Laboratory data

- Cd0.277Hg0.723Te (F-43m, two-photon magnetoabsorption, 7 K): band gap (measured) 0.2 eV
- InSb0.086P0.914 (F-43m, optical absorption (Reihlen 1990 data, 10 K): band gap (measured) 1.17 eV
- Mg0.1Zn0.9O (P63mc, film, wurtzite, spectroscopic ellipsometry): band gap (measured) 3.48 eV
- PbBiO2Cl (I4/mmm, absorption edge in diffuse reflectance at ambient pressure): band gap (measured) 2.4 eV
- Cd0.91Zn0.09S (F-43m, film, optical transmission): band gap (measured) 2.51 eV
- Zn3CdO4 (P63mc, near-band-edge luminescence): band gap (measured) 2.46 eV
- Al0.66Ga0.34N (F-43m, picosecond ultrasonics): band gap (measured) 4.8 eV
- NaBiS2 (Fm-3m, optical absorption): band gap (measured) 1.4 eV
- Sr2ScO3CuS (P4/nmm, powder, diffuse reflectance): band gap (measured) 3.17 eV
- MoTe2 (P63/mmc, monolayer, 1H hexagonal monolayer, scanning tunneling spectroscopy, 9 K): band gap (measured) 1.9 eV
- Sr2V2O7 (P-1, powder, UV-visible absorption edge): band gap (measured) 2.97 eV
- ScPO4 (I41/amd): band gap (measured) 7.2 eV